| Crystal | $E_g$ (eV) |
|---|---|
| Li6PS5I | 3.91 |
| C18H42Bi2I9N3 | 2.02 |
| Bi5O7I | 2.59 |
| sodium iodide (NaI) | 5.9 |
| cesium antimony iodide | 2.04 |
| rhodium triiodide | 1.2 |